Dy4Ti(SeO)4 is a narrow-gap material whose band gap is 0.31 eV.

The band gap of DyMo6S8 is 0 eV, as it is metallic.

C22H18NPCuI ($E_g$ = 2.3 eV) is a semiconductor.

For Cu2CeSe3, $E_g$ = 0.22 eV.

Sr2Cu(ClO)2 is a semiconductor whose band gap is approximately 2.0 eV.

Cu2FeSnS4 and LaGdCuO4 have band gaps of 1.5 and 1.8 eV, respectively.

Cu3Al2 is a metallic conductor, and has no band gap.

Take the band gap of CuGaS2 to be 2.43 eV.

Cu is a metallic conductor, and has no band gap.